Rubidium hexaiodoplatinate(IV) (Rb2PtI6) has a band gap of 1.33 eV.

PuPt2 is metallic, so its band gap is 0 eV.